B12As2 possesses a band gap of 3.47 eV. It takes 2.01 eV to lift an electron across the band gap of Na0.35K0.65AsSe2. OsAs2 possesses a band gap of 0.9 eV. ZrRuAs has a band gap of 0 eV. It is a metal.